Some typical values of the bandgap are 2.45 eV for AgBr0.75I0.25, 2.04 eV for caesium antimony iodide, 1.2 eV for chromium triiodide (CrI3) and 2.33 eV for Pb3.0SBr2.6I1.5.